RuW is a metal ($E_g$ = 0 eV). For Pr₃WO₆Cl₃, the forbidden gap is 3.34 eV. ZrW₂O₈'s forbidden gap is 4.0 eV. WC has a forbidden gap of 0 eV. It is a metal.